The energy gap is 3.12 eV in NbAgSe2O7, against 3.1 eV in Ag2Nb4O11.